It takes approximately 2.5 eV to lift an electron across the gap of CsAu.

What is the gap of ScAu? It has none, as it is a metal.

Au0.5Pt0.5 is metallic, so its gap is 0 eV.

The accepted value for the gap of Ce₃Sb₄Au₃ is 0.07 eV.